BaTiO3 (Amm2): Ca fraction x in Ba1-xCaxTiO3 at which the orthorhombic-to-rhombohedral transition temperature falls to 0 K, from a fit to measured transition temperatures; with more Ca (up to x = 0.233) the orthorhombic (Amm2) phase persists to the lowest temperatures | measured | value 0.18 fraction of Ba sites